Table 9. Bandgap of some solids
Material	$E_g$ (eV)
LaZrO2N	2.8
GaLa3	0
La3Ir3O11	0.06
SrLaCuS3	1.86